The accepted value for the bandgap of GeV4S8 (F-43m) is 0.3 eV. For HfS1.2Se0.8, E_g = 1.66 eV.